Gap
- YbFe₂Al₁₀: 0 eV
- Yb(MnSb)₂: 0.4 eV
- CdYb₂S₄: 2.5 eV
- YbNbO₄: 4.9 eV
- Ge₂Pd₂Yb: 0 eV
- YbB₆: 0.3 eV